Gap
- tin monoxide (SnO): 0.7 eV
- Cu2BaSnSe2S2: 1.63 eV
- SrSnP: 0 eV
- Nb2Sn2O7: 2.3 eV
- Cs2Sn0.5Ti0.5Br6: 1.82 eV
- Cs2SnI0.43Cl5.57: 3.32 eV